InRh2U2 is a metallic conductor, and has no band gap. For URuSn, the band gap is zero. UCo2 is a metal, with no band gap. Triuranium disilicide (U3Si2) is a metal ($E_g$ = 0 eV). The band gap of uranium trisilicide (USi3) is 0 eV, as it is metallic. U3Au3Sn4 is a metal ($E_g$ = 0 eV).